Table 9. Band-gap energy of some solids
Material	E_g (eV)
Au2Al	0
gold (Au)	0
rubidium tetrachloroaurate(III)	2.37
Ag3AuSe2	0.9
gold monoselenide	0.6
Ti3Au	0